Band gap
- CsNdNb2O7: 3.64 eV
- Cs5P5Se12: 2.17 eV
- Cs2SnCl4.86Br1.14: 4.03 eV
- CsI3: 1.79 eV